Zinc indium selenide is characterized by an energy gap of around 1.82 eV.

Na2Zn2S3 exhibits an energy gap of 3.6 eV.

Zinc monoantimonide (ZnSb) is a semiconductor with an energy gap of 0.56 eV.

Ba2ZnCu2(SeO)2 has a 2.22 eV energy gap.